Vanadium monoarsenide (VAs) has no band gap: it is a metal.

Ruthenium diarsenide (RuAs2) is known to have a band gap of around 0.8 eV.

What is the band gap of NdZnAsO? It is 1.9 eV.

RuPAs exhibits a band gap of 0.8 eV.